The energy gap is 1.2 eV for disilver oxide (Ag₂O), 3.3 eV for barium bismuth titanate (BaBi₄Ti₄O₁₅), 3.5 eV for Ni(HO)₂, 2.58 eV for lithium iron(III) diphosphate, 0.31 eV for Dy₄Ti(SeO)₄, 2.79 eV for LaBi₂ClO₄, 2.0 eV for chromium(VI) oxide, 2.7 eV for Bi₂InNbO₇, 3.4 eV for lead hafnium oxide and 2.4 eV for TaON (P21/c).